Band gap
- LaRuSn3: 0 eV
- Sr2SnS5: 2.38 eV
- TlGaSnSe4: 1.95 eV
- CsSn2Br5: 3.3 eV
- Cu6Sn5: 0 eV
- Ca3Co4Sn13: 0 eV
- C16H22Br6F2N2Sn: 2.58 eV
- SnIn4S8: 2.0 eV
- AlSnBO4: 3.73 eV
- SnS0.4Se1.6: 1.41 eV